| Material | Eg (eV) |
|---|---|
| Al2Ru | 0.3 |
| ruthenia | 0 |
| Sn7Ru3 | 0 |
| RuAsS | 1.2 |